Bandgap
- DyMo6Se8: 0 eV
- Er2Al3Si2: 0 eV
- RbEr2AsS7: 2.42 eV
- ErPdSb: 0.28 eV
- ErMo6S8: 0 eV
- ErCrO3: 3.28 eV
- ErNi0.96Sb: 0.1 eV
- MgEr2S4: 2.38 eV
- Er2S3: 2.58 eV
- EuNi2P2: 0 eV